{"formula": "GaCuSe2 (I-42d, polycrystal): Increase of the lattice constant c per unit In fraction x in CuGa1-xInxSe2, from a linear fit over x = 0 to 1 (positive means c grows as In replaces Ga)", "source": "measured", "value [A per unit In fraction]": 0.554}